| formula | static permittivity, measured |
|---|---|
| Ga2O3 (C2/m, monoclinic beta, along b) | 10.87 |
| KNbO3 (Amm2, along c) | 44 |
| Ca2NbAlO6 (P21/c) | 30 |
| NaLaTi2O6 (R-3c) | 122 |
| NbO2F (Pm-3m) | 80 |
| Hf3SnO8 (Pbcn) | 13 |
| LiNbO3 (R3c, along c, 296 K) | 28.2 |
| BiNbCu0.007V0.006O4.022 (Pnna) | 44 |
| Li2B4O7 (I41cd, along c) | 8.07 |
| GdScO3 (Pnma, orthorhombic perovskite, along b, 300 K) | 29.5 |
| BaSi2O5 (Pnma, polycrystal, 92% dense) | 6.7 |
| MoPbO4 (I41/a, in the basal plane, 297.5 K) | 34 |
| Sr2MnSi2O7 (P-421m, polycrystal) | 8.8 |
| HoMnO3 (P63cm, along c) | 16 |
| Ca2MgWO6 (P21/c, polycrystal) | 18.37 |
| BN (P63/mmc, film, hexagonal (h-BN), along c) | 3.8 |